PtCoO2 has a bandgap of 0 eV. It is a metal.

BaPt4Ge12 has no bandgap: it is a metal.